Hafnium triselenide (HfSe₃)'s band gap is approximately 1.02 eV.

The band gap in lanthanum hafnium oxynitride amounts to around 3.35 eV.

The band gap of BaHf0.45Zr0.55S3 is 1.88 eV.

The accepted value for the band gap of NaHfCuSe₃ is around 1.3 eV.

The band gap of HfMo₂ is 0 eV, as it is metallic.

Hafnium(IV) selenide (HfSe₂)'s band gap is 1.13 eV.